It takes approximately 1.17 eV to lift an electron across the band gap of Ba0.42Sr0.58Si2.

Co₄Sc₅Si₁₀ is metallic, so its band gap is 0 eV.

Eg(Si₂Al₄O₄N₄) = 5.0 eV.

Zirconium disilicide (ZrSi₂) is metallic, so its band gap is 0 eV.

YIr₂Si₂ is metallic, so its band gap is 0 eV.

Na₂Ga₂SiS₆ exhibits a band gap of 3.93 eV.

For RuSiTa, the band gap is zero.

Mn₅Si₃ has no band gap: it is a metal.

CeRu₃Si₂ has a band gap of 0 eV. It is a metal.

What is the band gap of lanthanum monosilicide? It has none, as it is a metal.